| Crystal | Eg (eV) |
|---|---|
| KC3 | 0 |
| KGaGeSe4 | 2.32 |
| KIO3 | 4.02 |
| K2V3O8 | 0.5 |
| KZrCuSe3 | 0.9 |
| K2Cd3Te4 | 2.26 |
| Na0.3K0.7Ag2PS4 | 2.89 |
| K2Fe4O7 | 1.44 |
| KCa2Nb3O10 | 3.5 |
| K3Ta2S11 | 2.21 |